Laboratory data

composition & method & value [%] \\
\hline
ZrTe3 (P21/m): Approximate contraction of the lattice constant a when all the Zr in ZrTe3 is replaced by Hf (isostructural HfTe3 against ZrTe3); positive means shorter & experiment & 0.32 \\